Some typical values of the forbidden gap are 0 eV for CeAl4Ni, 0.27 eV for U3Ni3Sb4, 0.4 eV for LiNiO2 and 2.97 eV for NiWO4.